## TbCo2B2 (I4/mmm)
Experimental results
unit cell: a = 3.557 Å, c = 9.419 Å

## H9C6S2BrN2 (C2/c, 291 K)
Experimental results
unit cell: 11.80 Å³ per atom

## C5H4O4N2 (P21, 293 K)
Experimental results
unit cell: 10.71 Å³ per atom

## Hf2TeB (P63/mmc)
Experimental results
unit cell: a = 3.604 Å

## Ba3AlF9 (Pnma)
Experimental results
unit cell: a = 19.706 Å, b = 5.599 Å, c = 15.173 Å, 16.10 Å³ per atom

## Na2MgAlF7 (Ima2)
Experimental results
unit cell: a = 9.968 Å, b = 7.285 Å, c = 7.051 Å, 11.64 Å³ per atom

## NaPWO6 (P21/c)
Experimental results
unit cell: 12.79 Å³ per atom

## Li4SnSe4 (Pnma, 173 K)
Experimental results
unit cell: a = 14.931 Å, b = 8.222 Å, c = 6.599 Å, 22.50 Å³ per atom

## NbCoSn (F-43m)
Experimental results
unit cell: a = 5.952 Å, 17.57 Å³ per atom

## CaSi2NiO6 (C2/c)
Experimental results
unit cell: 10.89 Å³ per atom

## H6C3Br2O (C2/c, 200 K)
Experimental results
unit cell: 14.02 Å³ per atom

## Ho6Co2Ga (Immm)
Experimental results
unit cell: a = 9.294 Å, b = 9.37 Å, c = 9.804 Å